Band gap
- germanium diiodide (GeI2): 2.59 eV
- Li2In2GeSe6: 2.3 eV
- Mg2Ge0.2Si0.8: 0.79 eV
- Li2Mg2Ge2S6: 3.18 eV